The energy gap is 2.4 eV in LiLa3SnS7, against 1.04 eV in K2Cu2Sn2Se6. For SnSe0.9Te0.1, $E_g$ = 0.76 eV. The accepted value for the energy gap of Cs2SnCl2.57Br3.43 is about 3.51 eV.